| Material | E_g (eV) |
|---|---|
| Al0.8Ga0.2Sb | 1.49 |
| Zr3Al | 0 |
| Nb3Al2N | 0 |
| aluminum orthophosphate | 8.1 |
| Ta3Al | 0 |
| ZrNi2Al | 0 |
| URuAl | 0 |
| calcium gadolinium aluminate | 4.5 |
| NpAl2 | 0 |
| Tb2Al3Si2 | 0 |